Table 9. Band gap of some solids
Material	$E_g$ (eV)
AgYSiS4	3.18
Ag2BaGeS4	2.12
Ag3SbS3	1.8
Hg3S2I2	2.25
CdMo6S8	0
CuFeS2	0.53
OsS2	2.0
Cu2MnSnS4	1.59
K2Zn3S4	3.7
SrCdSiS4	3.61